Reported measurements

When LiB3H18N5 (P21/c, 123 K) is measured, the unit cell is 8.7 Å³ per atom.

When CoMn2TeO6 (R-3, rhombohedral Mn3TeO6 type, hexagonal setting, 300 K) is measured, the unit cell is a = 8.8 Å, c = 10.63 Å.

When PuI3 (Cmcm, powder) is measured, the unit cell is c = 9.96 Å.

Researchers measured Na5AuSe12 (P21) and found that its unit cell is a = 7.14 Å, b = 16.79 Å, c = 8.29 Å.

Researchers measured AsSe (P21/c) and found that its unit cell is 26.6 Å³ per atom.

Researchers measured SrH2C2O5 (P-1, 300 K) and found that its unit cell is 12.1 Å³ per atom.

Researchers measured MnTe (P63/mmc, polycrystal, 4 K) and found that its unit cell is a = 4.12 Å, c = 6.66 Å.

When MgTi2O5 (Cmcm, powder) is measured, the unit cell is a = 3.75 Å, b = 9.75 Å, c = 9.99 Å.

Researchers measured CeMn2Ge1.6Si0.4 (I4/mmm, 4 K) and found that its unit cell is a = 4.1 Å, c = 10.79 Å.

When CuIn0.573Zn0.427Se2 (I-42d, film) is measured, the unit cell is c = 11.56 Å.

When Na3NiPCO7 (P21/m, 300 K) is measured, the unit cell is 11.5 Å³ per atom.

When CrCl3 (P3212) is measured, the unit cell is a = 6.02 Å, c = 17.3 Å, 22.6 Å³ per atom.